Measured properties

[experimental] FeS2 (Pnnm): Vickers hardness = 10.1 GPa
[experimental] AlMn2B2 (Cmmm, polycrystal, load 1.96 N): Vickers hardness = 7.3 GPa
[experimental] HgSe (F-43m): Vickers hardness = 0.363 GPa
[experimental] Ti3AlC2 (P63/mmc, polycrystal): Vickers hardness = 3.5 GPa
[experimental] OsB2 (Pmmn): Vickers hardness = 23.5 GPa
[experimental] Ta1.05Mn1.95 (P63/mmc, load 0.98 N): Vickers hardness = 8.83 GPa
[experimental] Cu3VS4 (P-43m, load 0.98 N): Vickers hardness = 1.32 GPa
[experimental] Ag2Se0.8S0.2 (P212121, load 2.94 N): Vickers hardness = 0.615 GPa
[experimental] Hf5Ge3 (P63/mcm, polycrystal): Vickers hardness = 7.7 GPa
[experimental] Pt0.917Mn0.083 (Fm-3m, load 9.81 N): Vickers hardness = 1.19 GPa
[experimental] Pt (Fm-3m, polycrystal, load 9.807 N): Vickers hardness = 0.49 GPa
[experimental] Y0.92Sc1.08Al6 (Pm-3m, load 1.96 N): Vickers hardness = 2.36 GPa
[experimental] Ti4Co2O (Fd-3m, load 9.8 N): Vickers hardness = 9.7 GPa
[experimental] AlCr2B2 (Cmmm, polycrystal, load 1.96 N): Vickers hardness = 10.4 GPa
[experimental] Au5Sn (R3, load 0.49 N): Vickers hardness = 1.33 GPa
[experimental] WB (I41/amd, polycrystal): Vickers hardness = 31 GPa
[experimental] Pt (Fm-3m): Vickers hardness = 0.538 GPa
[experimental] VN (Fm-3m): Vickers hardness = 10 GPa
[experimental] Mo (Im-3m, polycrystal, load 98 N): Vickers hardness = 1.7 GPa
[experimental] MnS2 (Pa-3, load 0.98 N): Vickers hardness = 4.93 GPa
[experimental] Hf1.032Nb2.968 (Im-3m, load 9.81 N, 300 K): Vickers hardness = 2.26 GPa
[experimental] Lu3Al5O12 (Ia-3d, polycrystal): Vickers hardness = 14.2 GPa
[experimental] Ag3AsS3 (R3c, load 0.245 N): Vickers hardness = 1.03 GPa
[experimental] FeAsS (P21/c): Vickers hardness = 10.8 GPa